| Compound | Eg (eV) |
|---|---|
| Rb3AuP2Se8 | 2.22 |
| P (black) | 0.3 |
| BPS4 | 3.3 |
| CeRu4P12 | 0.08 |